Values from experiment

composition & method & unit cell \\
\hline
HoClO (P4/nmm, powder) & experiment & a = 3.886 Å, c = 6.591 Å \\
Ta0.53Nb0.47VO5 (Pnma) & experiment & a = 11.892 Å, b = 5.531 Å, c = 6.95 Å \\
CoSn2H12O6F6 (P-1) & experiment & 11.44 Å³ per atom \\
FeBiO3 (R3c, 296 K) & experiment & a = 5.564 Å, c = 13.835 Å, 12.36 Å³ per atom \\
Li2MnO2F (Fm-3m) & experiment & a = 4.15 Å \\
Al0.411Ga0.589As (F-43m, film, 293 K) & experiment & a = 5.656 Å \\
KBH5C6N3 (P-1, 100 K) & experiment & 13.75 Å³ per atom \\
NbPt3 (P21/m) & experiment & b = 5.537 Å \\
Sr2P2O7 (Pna21) & experiment & a = 8.87 Å, b = 13.27 Å, c = 5.39 Å, 14.42 Å³ per atom \\
CuTi1.5Co0.5S4 (Fd-3m, 293 K) & experiment & a = 9.885 Å \\
NdGa3Cu (I4mm, 293 K) & experiment & a = 4.202 Å, c = 10.415 Å, 18.39 Å³ per atom \\
NiH6C4S6 (P21/c, 297 K) & experiment & 15.35 Å³ per atom \\
Yb2Pt2O7 (Fd-3m, powder) & experiment & a = 10.092 Å \\
CoH6C4O6 (P21/c, 293 K) & experiment & 10.03 Å³ per atom \\
Fe3P2H3O11 (Pbcn) & experiment & a = 8.031 Å, b = 9.518 Å, c = 9.749 Å, 9.81 Å³ per atom \\
C5H15P2O6N (P-1, 293 K) & experiment & 8.92 Å³ per atom \\
Ba3Ti3B2O12 (P-62m) & experiment & a = 8.738 Å, c = 3.942 Å, 13.03 Å³ per atom \\
La(BO2)3 (C2/c) & experiment & c = 6.498 Å \\
La2O3 (P-3m1, powder) & experiment & a = 3.93 Å, c = 6.139 Å \\
Eu5Cd2Sb5F (Cmcm, 120 K) & experiment & a = 4.709 Å, b = 21.919 Å, c = 14.617 Å, 29.02 Å³ per atom \\
NaMgH3 (Pnma, powder, 293 K) & experiment & a = 5.463 Å, b = 7.704 Å, c = 5.414 Å \\
La1.4Sr1.2Ca0.4Mn2O7 (I4/mmm, n=2 Ruddlesden-Popper, tetragonal) & experiment & a = 3.864 Å, c = 20.137 Å \\
C9H9BiBr3S2 (P-1, 100 K) & experiment & 14.86 Å³ per atom \\
Cs2SnGe3O9 (P63/m) & experiment & a = 7.288 Å, c = 10.472 Å, 16.06 Å³ per atom \\